Some typical values of the band gap are 2.02 eV for AgAlGeSe4 and 0 eV for CeCuAl3.